Experimental results

AgBr (Fm-3m, for an interstitial silver ion, for Ag) | lab-measured | migration barrier 0.05 eV
Al (Fm-3m, for a jump into a vacancy, for Al) | lab-measured | migration barrier 0.61 eV
TlBr (Pm-3m, an effective barrier for vacancies that may be paired, for Tl) | lab-measured | migration barrier 0.56 eV
LiF (Fm-3m, for the motion of a lithium vacancy, from the ionic conductivity, on single crystals, for Li) | lab-measured | migration barrier 0.72 eV
Li3BN2 (P21/c, an activation energy of conduction, which may include making defects, from the ionic conductivity, for Li) | lab-measured | migration barrier 0.66 eV